| Crystal | Bandgap (eV) |
|---|---|
| PbSbO2Br | 2.67 |
| Sr3AlSb3 | 0.7 |
| antimony trifluoride (SbF3) | 4.3 |
| Bi1.5Sb0.5YO4Cl | 2.1 |
| antimony(III) iodide (SbI3) | 2.3 |
| Ca5Al2Sb6 | 0.5 |